For GaAs0.6P0.4, $E_g$ = 1.91 eV.

The band gap of EuGa2Te4 is 1.1 eV.

Ga0.938In0.062As0.059Sb0.941 is a semiconductor whose band gap is 0.64 eV.

Take the band gap of Ga2Sn2S5 to be approximately 2.14 eV.

Gallium monosulfide (GaS) exhibits a band gap of 2.5 eV.

For CsGaSe3, the band gap is about 2.17 eV.